Reported measurements

LiBr (Fm-3m, 300 K) by measurement -> Poisson's ratio 0.267
PbGa6Te10 (P3221, ceramic, alpha, trigonal filled beta-Mn type, 298 K) by measurement -> Poisson's ratio 0.213
ZrCo (Pm-3m, polycrystal) by measurement -> Poisson's ratio 0.338
Pr (P63/mmc, polycrystal, 295 K) by measurement -> Poisson's ratio 0.281
Ti2Zr3C2N3 (Fm-3m) by measurement -> Poisson's ratio 0.22
Si3N4 (Fd-3m, ceramic, cubic spinel (gamma)) by measurement -> Poisson's ratio 0.1793
BaSO4 (Pnma, 295 K) by measurement -> Poisson's ratio 0.318
MgSiO3 (Pbca, 295 K) by measurement -> Poisson's ratio 0.215
Cu2CoSnSe4 (I-42m, ceramic, stannite, 300 K) by measurement -> Poisson's ratio 0.3
La3NbO7 (Pnma, polycrystal, 97.3% dense) by measurement -> Poisson's ratio 0.267
Au (Fm-3m, polycrystal, 295 K) by measurement -> Poisson's ratio 0.44
NaCl (Fm-3m, 295 K) by measurement -> Poisson's ratio 0.253
CdGeAs2 (I-42d) by measurement -> Poisson's ratio 0.315
SnGe3Te4 (R3m) by measurement -> Poisson's ratio 0.29
Ag (Fm-3m) by measurement -> Poisson's ratio 0.384
Ni3.04Al0.88Ta0.08 (Pm-3m, 5 K) by measurement -> Poisson's ratio 0.303